LaRh3Si2
Band-gap energy: 0 eV

GdCo9Si4
Band-gap energy: 0 eV

Si0.096Ge0.882Sn0.022
Band-gap energy: 0.74 eV

YSi3Ni
Band-gap energy: 0 eV

Sr3SiO
Band-gap energy: 0.84 eV

SrCdSiS4
Band-gap energy: 3.61 eV